Measured properties

## Sn0.2Ca0.8Se (Fm-3m, film)
Experimental results
band gap: 2.0 eV

## Mg(ScS2)2 (Fd-3m, powder, optical, 300 K)
Experimental results
band gap: 3.0 eV